Bandgap
- RuGe: 0.15 eV
- LiAg₃(RuO₃)₂: 0.1 eV